Table 1. Bandgap of some solids
Material	$E_g$ (eV)
Ba3ScInO5Cu2S2	2.41
GeS	1.65
SnS1.25Se0.75	1.71
SnS0.4Se1.6	1.41